Table 9. Energy gap of some solids
Material	Eg (eV)
Cs3Bi1.6Sb0.4Br9	2.52
CsSnCl₃	2.8